For Sr2SnSe3F2, $E_g$ = 2.24 eV.

Sr3Sc2Cu2Se2O5 exhibits a band gap of 2.9 eV.

For HgIn2Se4, the band gap is 1.45 eV.

CsCu5Se3 exhibits a band gap of approximately 1.4 eV.

Pb2Pd(SeO3)2Cl2 has a 1.96 eV band gap.

Tl4SiSe4 is known to have a band gap of 1.7 eV.

For BaHgGeSe4, the band gap is approximately 2.49 eV.

What is the band gap of Al0.08In1.92Se3? It is 1.8 eV.

What is the band gap of TaSe2? It has none, as it is a metal.

EuCdGeSe4's band gap is 2.25 eV.